Calcium magnesium silicide is a narrow-gap material whose bandgap is 0.26 eV.

For CaPd₂P₂, the bandgap is zero.

CaCuO₂ is a semiconductor. Its bandgap is 1.5 eV.

CaV₂O₄ is a narrow-gap material whose bandgap is 0.07 eV.